UGa2 (P6/mmm) by measurement -> bulk modulus 100 GPa
C (Fd-3m, diamond) by measurement -> bulk modulus 445 GPa
LaVO4 (P21/c) by measurement -> bulk modulus 106 GPa
LaFeO3 (Pnma, powder, 110 K) by measurement -> bulk modulus 175 GPa
EuVO4 (I41/a, powder) by measurement -> bulk modulus 135 GPa
Ge (Fd-3m) by measurement -> bulk modulus 74 GPa
Bi2TeI (C2/m, powder, monoclinic layered, 300 K) by measurement -> bulk modulus 37 GPa
KCaPO4 (P-3m1, powder, trigonal low-pressure phase) by measurement -> bulk modulus 49 GPa
PdH (Fm-3m) by measurement -> bulk modulus 147 GPa
Dy2O3 (Ia-3, polycrystal) by measurement -> bulk modulus 151 GPa
VSi2 (P6222) by measurement -> bulk modulus 167 GPa
NdPO4 (P21/c, polycrystal) by measurement -> bulk modulus 127 GPa
ScHO2 (Pnma, powder) by measurement -> bulk modulus 101 GPa
KCoF3 (Pm-3m) by measurement -> bulk modulus 79 GPa
MgO (Fm-3m, powder, NaCl-type cubic, 300 K) by measurement -> bulk modulus 160 GPa
Ca3Cr2(SiO4)3 (Ia-3d, polycrystal, 300 K) by measurement -> bulk modulus 164 GPa
FeGe(OH)6 (P42/n, tetragonal stottite, 300 K) by measurement -> bulk modulus 78 GPa
BN (F-43m, ceramic, zincblende) by measurement -> bulk modulus 401 GPa
Sc4C3 (I-43d) by measurement -> bulk modulus 157 GPa
Mg0.65Fe0.35O (Fm-3m, 300 K) by measurement -> bulk modulus 162 GPa
Sr3Ir2O7 (Ccce, powder) by measurement -> bulk modulus 157 GPa
Cu2CoHf3S8 (Fd-3m, 298 K) by measurement -> bulk modulus 56 GPa
CsBr (Pm-3m, 295 K) by measurement -> bulk modulus 16 GPa
Al2SiO5 (Pnnm) by measurement -> bulk modulus 144 GPa
Ir0.5Pt0.5 (Fm-3m, fcc solid solution, 300 K) by measurement -> bulk modulus 321 GPa
Si3N4 (Fd-3m) by measurement -> bulk modulus 317 GPa
LiIO3 (P63, powder) by measurement -> bulk modulus 39 GPa
MoB (I41/amd, powder) by measurement -> bulk modulus 311 GPa
Mn3.019Sn0.981 (P63/mmc, 300 K) by measurement -> bulk modulus 64 GPa
NbN (P63/mmc, ceramic, hexagonal epsilon-NbN, 300 K) by measurement -> bulk modulus 373 GPa
TlBiS2 (R-3m, powder) by measurement -> bulk modulus 38 GPa
YB6 (Pm-3m, cubic CaB6-type, 300 K) by measurement -> bulk modulus 166 GPa